Table 3. Band-gap energy of some solids
Material	E_g (eV)
YbB6	0.3
YbVO4	3.79
YbCuAl	0
YbPd2Sn	0
KYbSiS4	2.34
YbSe	1.35
Yb2S3	2.38
Pb3Yb	0
CsYbZnS3	2.61
CeYbS3	1.3